$E_g$(Pb2GeSe4) = 1.42 eV.

How wide is the energy gap in MnPSe3? It's approximately 2.27 eV.